Laboratory data

Nb2As0.9S0.1C (P63/mmc, 293 K) by measurement -> unit cell a = 3.31 Å, c = 11.85 Å
MnGe (P213, powder, cubic B20, 1.8 K) by measurement -> unit cell a = 4.78 Å